K0.8Fe1.6Se2 is known to have a band gap of around 0.5 eV. Consider K₂CsSb, which has a band gap of 1.0 eV. What is the band gap of Bi₂K? It has none, as it is a metal. KC₃ is metallic, so its band gap is 0 eV. The band gap in KCl amounts to around 8.5 eV. KSc(SeO₃)₂'s band gap is approximately 5.4 eV. K₃WO₃F₃ possesses a band gap of 4.3 eV. KLaTiO₄ is a wide-gap material. Its band gap is around 4.09 eV. KIO₃ exhibits a band gap of around 4.02 eV. The valence and conduction bands of K₇NbAs₄ are separated by about 1.8 eV.